Another example is hafnium nickel tin, with an energy gap of around 0.49 eV.

GaHf2 has no energy gap: it is a metal.

NdHfO2N is known to have an energy gap of about 3.4 eV.

HfGeTe4 has an energy gap of 0.6 eV.

Cesium hexachlorohafnate (Cs2HfCl6) is characterized by an energy gap of approximately 5.6 eV.

The energy gap of HfGe is 0 eV, as it is metallic.